Laboratory data

When Cr2GeC (P63/mmc, powder) is measured, the unit cell is a = 2.95 Å. Researchers measured NaY0.853Er0.147W2O8 (I-4, 295 K) and found that its unit cell is a = 5.194 Å, c = 11.261 Å. Researchers measured NiWO4 (P2/c, monoclinic wolframite) and found that its unit cell is a = 4.599 Å, c = 4.907 Å. When Ti0.138Zr0.128Hf0.238Mo0.374Cr0.101Co0.021 (P63/mmc, hexagonal C14 Laves phase) is measured, the unit cell is a = 5.305 Å, c = 8.56 Å. When Sn2SeS3 (P-3m1) is measured, the unit cell is c = 5.94 Å. When Tb2.40Ca2.60Ge4 (Pnma, orthorhombic Gd5Si4-type, Pnma setting, 200 K) is measured, the unit cell is a = 7.434 Å, b = 15.095 Å, c = 7.872 Å. Researchers measured Ba3Sn0.87Bi2.13Se8 (Pnma, orthorhombic Sr3GeSb2Se8-type, Pnma setting, 273 K) and found that its unit cell is a = 13.125 Å, b = 4.401 Å, c = 29.823 Å. Researchers measured Sb7Se8F35 (P21/c, 198 K) and found that its unit cell is 17.35 Å³ per atom. Researchers measured Sc2Si2O7 (C2/m, powder, 295 K) and found that its unit cell is a = 6.505 Å, b = 8.501 Å, c = 4.68 Å. Researchers measured Al2CuIr (Cmme, powder) and found that its unit cell is a = 5.065 Å. When K2NbF7 (P21/c) is measured, the unit cell is 15.75 Å³ per atom. Researchers measured Mn0.85Fe0.15NiGe (P63/mmc) and found that its unit cell is a = 4.07 Å, c = 5.33 Å. Researchers measured PbSO4 (Pnma, powder) and found that its unit cell is b = 5.398 Å. Researchers measured LaFeAsO (P4/nmm, powder) and found that its unit cell is a = 4.039 Å, c = 8.751 Å. Researchers measured CuC5O2N5H3 (C2/c, 293 K) and found that its unit cell is 11.64 Å³ per atom. Researchers measured KDyS2 (R-3m) and found that its unit cell is c = 21.89 Å. When U2H14C3S2N2O13F2 (P21, 150 K) is measured, the unit cell is 10.41 Å³ per atom. Researchers measured CrB2H24C6N2 (C2/c) and found that its unit cell is 8.41 Å³ per atom. When Cs2HgSe2 (Pbam, 100 K) is measured, the unit cell is a = 8.185 Å, b = 10.33 Å, c = 4.711 Å, 39.83 Å³ per atom. When NaVO2 (C2/m, powder, 91.5 K) is measured, the unit cell is a = 5.176 Å, b = 3.008 Å, c = 5.634 Å. Researchers measured NaGdGeO4 (Pnma, polycrystal, 295 K) and found that its unit cell is a = 11.549 Å, b = 6.533 Å, c = 5.301 Å. Researchers measured In1.064Pd2.084Cu0.852 (I4/mmm) and found that its unit cell is a = 4.089 Å, c = 7.21 Å. When Zr3Ti2Ga3 (P63/mcm) is measured, the unit cell is a = 7.954 Å, c = 5.532 Å, 18.94 Å³ per atom. When NdNiO3 (Pnma) is measured, the unit cell is a = 5.386 Å, b = 7.607 Å, c = 5.382 Å, 11.03 Å³ per atom. Researchers measured CaPtAs (I41md, tetragonal noncentrosymmetric CaPtAs type) and found that its unit cell is a = 4.18 Å, c = 43.7 Å. When Ho2Al3Si2 (C2/m, 295 K) is measured, the unit cell is a = 10.114 Å, b = 4.02 Å, c = 6.574 Å. When H4C3O (Pbca, 133 K) is measured, the unit cell is a = 7.134 Å, b = 9.694 Å, c = 9.93 Å, 10.73 Å³ per atom. When BaCo2P2 (I4/mmm) is measured, the unit cell is a = 3.799 Å, c = 12.391 Å. Researchers measured Er4Mo4O11 (Pbam, 293 K) and found that its unit cell is a = 10.627 Å, b = 15.763 Å, c = 5.64 Å, 12.43 Å³ per atom. Researchers measured Mn5PbS6O24 (P-3) and found that its unit cell is a = 14.552 Å, c = 7.535 Å, 12.79 Å³ per atom. When LiFePO4 (Pnma, powder, olivine, Pnma setting) is measured, the unit cell is a = 10.321 Å, b = 6.002 Å, c = 4.692 Å. Researchers measured Nb0.4Ta0.6Se2 (P63/mmc) and found that its unit cell is a = 3.44 Å, c = 12.6 Å.